InPS4 (I-4) was studied experimentally, and its band gap equals 3.44 eV. As measured, Ba2WO5 (Pnma, powder, UV-vis diffuse reflectance) is found to have a band gap of 3.9 eV.